Values from experiment

When LiMgSnPt (F-43m) is measured, the unit cell is a = 6.397 Å, 16.36 Å³ per atom.